SmSF is a semiconductor. Its band gap is about 2.53 eV. Yttrium oxide fluoride (YOF) is known to have a band gap of approximately 7.2 eV. Another example is lithium barium fluoride (LiBaF3), with a band gap of 9.8 eV. How wide is the band gap in BiB2O4F? It's 4.43 eV. The accepted value for the band gap of Sr2SnS3F2 is about 3.06 eV. What is the band gap of sodium fluoride? It is 11.5 eV. Caesium fluoride (CsF) is characterized by a band gap of 9.9 eV. Aluminium trifluoride (AlF3) (E_g = 11.0 eV) is an insulator. Going from NdSF to titanium oxydifluoride, the band gap rises from 2.6 eV to 2.97 eV.